| formula | Curie temperature [K], measured |
|---|---|
| BNi4Sm (P6/mmm, of the Sm moments, by magnetic susceptibility and magnetisation, for Sm) | 39 |
| Fe5PB2 (I4/mcm, from magnetisation against temperature, on a polycrystal) | 640 |
| ZrFe2 (Fd-3m, by perturbed angular correlation, on a polycrystal) | 631 |
| CeNiSb2 (P4/nmm, of the Ce moments, for Ce) | 6 |
| EuRu4Sb12 (Im-3, roughly, of the Eu moments, for Eu) | 3.3 |
| Be2Fe (P63/mmc) | 880 |
| MnCoGe (Pnma, roughly) | 345 |
| TiCo2Ge (Fm-3m, by SQUID magnetometry, on a polycrystal) | 380 |
| Fe3Pt (Pm-3m) | 410 |